Band gap
- Cu6PS5Cl: 2.22 eV
- calcium copper oxychloride: 2.04 eV
- caesium sodium bismuth chloride: 3.42 eV
- Cs3Bi2Br4.48Cl4.52: 2.78 eV
- Ca2FeClO3: 2.19 eV
- NaBi3O4Cl2: 3.04 eV
- Ba3FeS4Cl: 1.65 eV
- CuAlBr3Cl: 4.39 eV
- Cu(OH)Cl: 2.4 eV
- Ca2BN2Cl: 3.99 eV